Table 3. Bandgap of some solids
Material	E_g (eV)
KBi3S5	1.26
potassium vanadium trioxide (KVO3)	3.1
K7TaAs4	1.8
K3GeS3(OH)(H2O)	3.7
KInSn2S6	2.17
KTiNbO5	3.6